## DyNi2B2C (I4/mmm, powder, for Dy, 1.7 K)
Lab-measured results
ordered moment: 8.47 μB

## NaFeAs (P4/nmm, roughly, in the orthorhombic phase that forms on cooling, for Fe)
Lab-measured results
ordered moment: 0.1 μB

## MnS (Fm-3m, powder, for Mn, 4.2 K)
Lab-measured results
ordered moment: 4.54 μB

## Nd2NiIrO6 (P21/c, powder, monoclinic ordered double perovskite, for Ni, 1.5 K)
Lab-measured results
ordered moment: 1.98 μB

## TbMnSi (Pnma, powder, for Tb, 2 K)
Lab-measured results
ordered moment: 8.63 μB

## CrPSe3 (C2/m, powder, for Cr, 25 K)
Lab-measured results
ordered moment: 3.2 μB

## Cu5SnU (P63/mmc, the larger of two uranium sites' moments, at 1.4 K, by neutron diffraction, on a powder, for U)
Lab-measured results
ordered moment: 2.14 μB

## Nd2NiO4 (P42/ncm, at 1.5 K, by neutron diffraction, on a polycrystal, for Nd)
Lab-measured results
ordered moment: 3.2 μB

## Na2Co2TeO6 (C2/m, powder, for Co, 1.6 K)
Lab-measured results
ordered moment: 1.83 μB

## NdFe3(BO3)4 (R32, at 1.6 K, by neutron diffraction, on a powder, for Fe)
Lab-measured results
ordered moment: 4.89 μB

## CuMnSb (F-43m, cubic half-Heusler, for Mn)
Lab-measured results
ordered moment: 3.9 μB

## CoAl2O4 (Fd-3m, powder, spinel, for Co, 1.6 K)
Lab-measured results
ordered moment: 2.4 μB